Values from experiment

| composition | magnetic order, experimental |
|---|---|
| CrBiO3 (C2/c, in a G-type pattern, with weak ferromagnetism, down to 7 K, by neutron diffraction) | antiferromagnetic |
| Ce2IrIn8 (P4/mmm, down to 0.05 K, on a single crystal) | none |